Laboratory data

Task: give the experimental result for Er2Pt2O7 (Fd-3m, powder).
Answer: unit cell a = 10.14 Å

Q: What unit cell has been measured for HgC4N8H6S2 (P21/c, 293 K)?
A: 12.2 Å³ per atom.